The conduction band of Pb0.91Ge0.09Se lies 0.28 eV above its valence band. PdSe possesses a forbidden gap of about 0.2 eV. The accepted value for the forbidden gap of AgAsSe2 is 0.9 eV. Hg3Se2Br2 has a forbidden gap of 2.22 eV. What is the forbidden gap of Tl2Mo6Se6? It has none, as it is a metal. Consider HfS0.8Se1.2, which has a forbidden gap of 1.54 eV. The forbidden gap in NaSc(SeO3)2 amounts to 5.5 eV. What is the forbidden gap of Sb0.4Bi0.6SeI? It is 1.34 eV. MnPSe3 ($E_g$ = 2.27 eV) is a semiconductor. What is the forbidden gap of YSeBO2? It is 3.45 eV.